Experimental results

[measured] NbCr2 (Fd-3m): Si content (at% of all atoms, Si replacing Cr) at and above which the hexagonal C14 Laves structure of Nb(Cr,Si)2 is stabilised in place of the cubic C15 structure of NbCr2; Si lowers the stability of C15 relative to C14 (temperature not stated): value = 2 at% Si